Ce2TeO2 has a band gap of approximately 2.1 eV. Consider PbTb2Te4, which has a band gap of 0.49 eV. PtTe is a metal (E_g = 0 eV). It takes approximately 0.34 eV to lift an electron across the band gap of PbTe0.45Se0.35S0.2. The band gap is 1.43 eV in Cd5Te4Se, against 1.1 eV in EuGa2Te4.